| Crystal | Band gap (eV) |
|---|---|
| BaCo2Al9 | 0 |
| Ba3Ir4Ge16 | 0 |